Ca2N (R-3m, polycrystal, 300 K): Resistance (not resistivity) of a polycrystalline R-3m Ca2N sample at 300 K and 4.7 GPa, up from 14.56 mOhm for the same sample at 0.8 GPa by measurement -> value 15.51 mOhm